Table 8. Band gap of some solids
Material	E_g (eV)
HgCr2S4	1.4
La3Ge2S8I	3.1
Rh2S3	0.8
Tl3Bi3(PS4)4	1.88
Zn0.1Cd0.9Te0.1S0.9	2.16
SrZnSnS4	2.83